LaCoGe3 is a metal ($E_g$ = 0 eV). CoTa2 has no band gap: it is a metal. Ca3Co4Sn13 has a band gap of 0 eV. It is a metal. Li2CoSn3S8's band gap is 1.36 eV.